Values from experiment

Q: What band gap has been measured for TlBiSSe (R-3m, trigonal layered, hexagonal setting, S/Se disordered, infrared magneto-transmission, 2 K)?
A: 0.03 eV.

Task: give the experimental result for Sr2ZnSn2S6O (P-421m).
Answer: band gap 3.52 eV

Task: give the experimental result for MnPSe3 (R-3).
Answer: band gap 2.5 eV

Task: give the experimental result for SrLaCuS3 (Pnma, diffuse reflectance).
Answer: band gap 1.86 eV

Task: give the experimental result for NaAsSe2 (Pc, powder, optical absorption edge).
Answer: band gap 1.75 eV

Q: What band gap has been measured for Al0.2Ga0.8N (P63mc, wurtzite, optical transmission, 295 K)?
A: 3.88 eV.

Q: What band gap has been measured for KSrPS4 (Pnma, powder, orthorhombic, TlEuPS4 type, UV-vis diffuse reflectance, 300 K)?
A: 3.92 eV.

Q: What band gap has been measured for AlN (P63mc, film, photoluminescence, 10 K)?
A: 6.11 eV.

Q: What band gap has been measured for In2S3 (Fd-3m, powder, cubic beta, UV-vis diffuse reflectance)?
A: 2.06 eV.

Q: What band gap has been measured for Bi1.1Sb0.9Te2S (R-3m, ARPES)?
A: 0.36 eV.

Q: What band gap has been measured for Cd3Se3O10 (P21, UV-vis diffuse reflectance, 298 K)?
A: 4.39 eV.

Q: What band gap has been measured for BaMoO4 (I41/a, Urbach fit of absorption edge)?
A: 4.43 eV.

Q: What band gap has been measured for TaIrGe (F-43m, ceramic, cubic half-Heusler (LiAlSi-type), UV-vis diffuse reflectance, 300 K)?
A: 1.64 eV.

Q: What band gap has been measured for Cd1.98Gd0.02SiO4 (Fddd, synchrotron VUV-UV luminescence excitation edge)?
A: 4.1 eV.

Task: give the experimental result for InCuSeS (I-42d, optical absorption edge).
Answer: band gap 1.18 eV

Task: give the experimental result for In0.42Ga0.58N (P63mc, wurtzite, optical absorption).
Answer: band gap 2.1 eV